Q: What refractive index has been measured for NaClO4 (Cmcm, powder, at 589 nm, least principal value)?
A: 1.459.

Task: give the experimental result for Dy2O3 (Ia-3, at 589.3 nm).
Answer: refractive index 1.9757

Task: give the experimental result for Al0.593Ga0.407N (P63mc, at 632.8 nm, wurtzite (hexagonal), in the basal plane).
Answer: refractive index 2.193

Q: What refractive index has been measured for KCuCl3 (P21/c, at 589 nm, middle principal value)?
A: 1.78.

Task: give the experimental result for MnO (Fm-3m, at 589 nm).
Answer: refractive index 2.17

Q: What refractive index has been measured for N2O (Pa-3, film, at 670 nm, 70 K)?
A: 1.424.

Q: What refractive index has been measured for TiO2 (Pbca, at 589 nm, least principal value)?
A: 2.58.

Q: What refractive index has been measured for BaTiO3 (P4mm, film, at 632 nm, tetragonal perovskite, in the basal plane, 300 K)?
A: 2.41.